Cs₂NaVCl₆ and HgCl₂ have bandgaps of 2.64 and 4.4 eV, respectively.